RbEuAsS₃ exhibits a forbidden gap of 2.0 eV. The conduction band of As0.41P0.59 lies 0.19 eV above its valence band. For Ga0.25Al0.75As, the forbidden gap is 2.0 eV. Take the forbidden gap of Rb₇NbAs₄ to be 1.8 eV. SiAs has a 1.45 eV forbidden gap. Another example is GaAs, with a forbidden gap of 1.42 eV.